For NiTa3S6, the band gap is zero.

BiNi is metallic, so its band gap is 0 eV.

NiOOH is known to have a band gap of approximately 1.75 eV.

Ni5Zr is a metallic conductor, and has no band gap.

The band gap of Ni3Sn is 0 eV, as it is metallic.

With a band gap of around 1.7 eV, Ni2Mo3O8 is a semiconductor.

LuNi4P2 has no band gap: it is a metal.

The conduction band of NiF2 lies around 9.0 eV above its valence band.

Consider NiO, which has a band gap of 3.85 eV.

Cu0.9Ni0.1 has no band gap: it is a metal.